Copper scandium oxide's band gap is approximately 3.5 eV. E_g(lanthanum scandate) = 6.0 eV. Consider yttrium scandium aluminium garnet, which has a band gap of 6.0 eV. For PdSc, the band gap is zero. Another example is Gd3Sc2Ga3O12, with a band gap of 6.4 eV. Scandium(III) sulfide (Sc2S3) is known to have a band gap of approximately 2.8 eV. How wide is the band gap in Sr3Sc2Ag2Se2O5? It's 2.4 eV. The band gap of scandium digermanide (ScGe2) is 0 eV, as it is metallic. Re2Sc has a band gap of 0 eV. It is a metal. Sc3CoC4 has no band gap: it is a metal.